The valence and conduction bands of CsZnAgS₂ are separated by approximately 2.12 eV.

It takes 4.75 eV to lift an electron across the band gap of caesium cadmium chloride.

Cesium triiodide (CsI₃) exhibits a band gap of around 1.79 eV.

CsCdYSe₃ is a semiconductor whose band gap is around 2.54 eV.

Cs₄CuSb₂Cl₁₂ possesses a band gap of approximately 1.0 eV.

Consider Cs₂Ga₂S₅, which has a band gap of approximately 2.91 eV.

Cesium antimony iodide (Cs₃Sb₂I₉) is a semiconductor. Its band gap is around 2.04 eV.

With a band gap of approximately 1.9 eV, CsSn0.66Ge0.34Br3 is a semiconductor.

CsInSe₂ is a semiconductor whose band gap is 2.81 eV.

Cesium bismuth bromide (Cs₃Bi₂Br₉) (E_g = 2.54 eV) is a semiconductor.